- TlPbI3 (Cmcm): unit cell (experimental) a = 4.625 Å, b = 14.885 Å, c = 11.857 Å, 40.81 Å³ per atom
- RbPtF6 (R-3, 100 K): unit cell (experimental) c = 7.54 Å
- K2TeBr6 (P21/c): unit cell (experimental) a = 7.491 Å, b = 7.549 Å, c = 13.027 Å
- SrCo2(AsO4)2 (P-1): unit cell (experimental) a = 5.713 Å, b = 6.903 Å, c = 9.417 Å
- In5S5Br (Pmn21): unit cell (experimental) a = 3.92 Å, b = 9.056 Å, c = 14.812 Å, 23.90 Å³ per atom
- BHC3ClO2 (P-1, 100 K): unit cell (experimental) 13.04 Å³ per atom
- Cs2AgBiBr6 (Fm-3m, powder, cubic double perovskite): unit cell (experimental) a = 11.25 Å
- MnFeH4NF6 (Pnc2): unit cell (experimental) a = 10.528 Å, b = 7.797 Å, c = 12.816 Å, 10.11 Å³ per atom